| Compound | Band gap (eV) |
|---|---|
| thallium monoiodide (TlI) | 2.8 |
| ScTlS2 | 1.51 |
| Tl4GeS4 | 2.1 |
| thallium indium diselenide | 1.21 |